Laboratory data

TaC (Fm-3m) | measured | plasma energy 7.9 eV
Ti0.5Nb0.5N (Fm-3m) | measured | plasma energy 8.57 eV
MnSi (P213) | measured | plasma energy 2.32 eV
BaNi2As2 (I4/mmm, roughly, in the basal plane, from the sum rule up to 7,500 cm⁻¹, at 300 K, by optical reflectance, on a single crystal) | measured | plasma energy 4.33 eV
VSi2 (P6222) | measured | plasma energy 2.75 eV
CuS (P63/mmc, nanostructure) | measured | plasma energy 4.02 eV
LuNi2B2C (I4/mmm, in the basal plane, at room temperature, by infrared reflectance, on a single crystal) | measured | plasma energy 3.3 eV
CaCo2As2 (I4/mmm, in the basal plane, 300 K) | measured | plasma energy 3.22 eV
Li (Im-3m) | measured | plasma energy 6.4 eV
LuNi2B2C (I4/mmm) | measured | plasma energy 4 eV
TiN (Fm-3m, film) | measured | plasma energy 7.17 eV
Au (Fm-3m, film) | measured | plasma energy 8.92 eV
VSi2 (P6422, from optical constants) | measured | plasma energy 2.75 eV
SrVO3 (Pm-3m, film) | measured | plasma energy 2.42 eV
PdCoO2 (R-3m, in the basal plane, at 295 K, from the optical conductivity, on a single crystal) | measured | plasma energy 4.13 eV
CeRhIn4.655Sn0.345 (P4/mmm) | measured | plasma energy 3.6 eV